Li0.5Ag0.5GaSe2
Band gap: 2.2 eV

Ag2BaSiS4
Band gap: 2.2 eV